Thulium orthovanadate (TmVO4) is a wide-gap material whose band gap is around 3.7 eV.

For lithia (Li2O), the band gap is 8.0 eV.

For La3TaO7, the band gap is approximately 4.6 eV.

For Ba5Nb4O15, E_g = 3.8 eV.

Lu0.5Dy0.5VO4 has a 3.64 eV band gap.

Another example is BiCuTeO, with a band gap of 0.4 eV.